## Sc2O3 (Ia-3, polycrystal, 99.8% dense)
Measured results
nanoindentation hardness: 12.1 GPa

## Ti5Si3 (P63/mcm, polycrystal)
Measured results
nanoindentation hardness: 16 GPa

## HfC (Fm-3m, polycrystal)
Measured results
nanoindentation hardness: 31.5 GPa

## ZrB2 (P6/mmm, polycrystal, 97% dense)
Measured results
nanoindentation hardness: 29 GPa

## Ti0.75Nb0.25C (Fm-3m, load 0.006 N)
Measured results
nanoindentation hardness: 32.1 GPa

## Ti0.38Al0.62N (Fm-3m)
Measured results
nanoindentation hardness: 31.3 GPa

## Mo (Im-3m, polycrystal)
Measured results
nanoindentation hardness: 3.2 GPa

## Pb0.955Cd0.045Te (Fm-3m, (001) face, load 0.001 N, 295 K)
Measured results
nanoindentation hardness: 1.062 GPa

## LuMnO3 (P63cm)
Measured results
nanoindentation hardness: 11.85 GPa

## Ti0.82Ta0.10Al1.08 (P4/mmm)
Measured results
nanoindentation hardness: 4.22 GPa

## Zr0.89Ti1.11O4 (Pbcn, 98.2% dense)
Measured results
nanoindentation hardness: 10.8 GPa

## HfC (Fm-3m, polycrystal, load 0.05 N, 300 K)
Measured results
nanoindentation hardness: 25 GPa

## BaF2 (Fm-3m, (100) face)
Measured results
nanoindentation hardness: 1.24 GPa

## GaAs (F-43m)
Measured results
nanoindentation hardness: 8.4 GPa

## ZrC (Fm-3m, polycrystal)
Measured results
nanoindentation hardness: 31.3 GPa

## PbMoO4 (I41/a, (100) face)
Measured results
nanoindentation hardness: 1.84 GPa

## ErCrB4 (Pbam, polycrystal, 95% dense, load 0.551 N)
Measured results
nanoindentation hardness: 28 GPa

## Hf3CN2 (Fm-3m, 99.07% dense)
Measured results
nanoindentation hardness: 31.8 GPa

## FeNi (Fm-3m, (100) face)
Measured results
nanoindentation hardness: 1.36 GPa

## Ti0.66Ta0.33V0.01C (Fm-3m, load 0.006 N)
Measured results
nanoindentation hardness: 32 GPa

## Nb0.735Co2.265 (P63/mmc, load 0.04 N)
Measured results
nanoindentation hardness: 13.4 GPa

## ErMnO3 (P63cm)
Measured results
nanoindentation hardness: 10.9 GPa

## TiAl2N3 (Fm-3m)
Measured results
nanoindentation hardness: 32 GPa